For LiEuAsS3, the forbidden gap is about 2.0 eV.

The forbidden gap of As0.19P0.81 (0.2 eV) is narrower than that of RuPAs (0.8 eV).

RuAsS possesses a forbidden gap of 1.2 eV.